{"formula": "Al0.9Ga0.1As0.56Sb0.44 (F-43m, photocurrent spectrum)", "source": "measured", "band gap [eV]": 1.6}
{"formula": "NiBr2 (R-3m, photoconductivity, 100 K)", "source": "measured", "band gap [eV]": 3.5}
{"formula": "LiInS2 (Pna21, orthorhombic wurtzite-type (beta-NaFeO2 type), optical absorption edge, 300 K)", "source": "measured", "band gap [eV]": 3.6}
{"formula": "Cu3NbS3.2Se0.8 (P-43m, diffuse reflectance edge)", "source": "measured", "band gap [eV]": 2.4}
{"formula": "CdSe0.08Te0.92 (F-43m, photoluminescence exciton peak)", "source": "measured", "band gap [eV]": 1.5}
{"formula": "LiNbRu0.00022O3 (R3c, optical absorption, 295 K)", "source": "measured", "band gap [eV]": 3.7}
{"formula": "Al0.03Ga0.97N (P63mc, wurtzite, contactless electroreflectance, 12 K)", "source": "measured", "band gap [eV]": 3.5}
{"formula": "SnSe (P213, nanostructure, cubic pi-SnS type, 64 atoms per cell, UV-vis-NIR absorption)", "source": "measured", "band gap [eV]": 1.3}